H2 has a 15.0 eV energy gap.

C4H8N2O3 is characterized by an energy gap of 4.95 eV.

Consider yttrium(III) hydride (YH3), which has an energy gap of 2.45 eV.

NH4Zn2BO3Cl2 is an insulator with an energy gap of 6.53 eV.

C28H20F4N6 is characterized by an energy gap of around 0.81 eV.

It takes 5.06 eV to lift an electron across the energy gap of Na2HC3N3O3.

Consider cysteine (C3H7NO2S), which has an energy gap of 4.68 eV.

Eg(MnAs3H4S6N) = 2.08 eV.

How wide is the energy gap in Ba1.724H2.447Cl? It's around 3.1 eV.

For SrAlSiH, Eg = 0.63 eV.